| formula | thermal conductivity [W/(m K)], lab-measured |
|---|---|
| InTe (I4/mcm, 300 K) | 1 |
| Cd3As2 (I41/acd, subtracted, 300 K) | 0.7 |